The bandgap of Rb2AgPS4 is around 2.6 eV.

Another example is Eu3InP3, with a bandgap of about 0.5 eV.